The valence and conduction bands of CuWO4 are separated by 2.3 eV. Cu2WO4 (E_g = 1.97 eV) is a semiconductor. For ScCu, the bandgap is zero. How wide is the bandgap in CuI? It's approximately 3.0 eV. CuSbS2 possesses a bandgap of about 1.5 eV. Cu2.06Zn1.02Ge0.57Si0.41Se4 has a bandgap of 1.54 eV. CuCl is characterized by a bandgap of 3.4 eV. The valence and conduction bands of Cu2Ga4Te7 are separated by around 1.04 eV. With a bandgap of about 1.5 eV, Cu3LuS3 is a semiconductor. What is the bandgap of Cu2WS4? It is about 2.1 eV.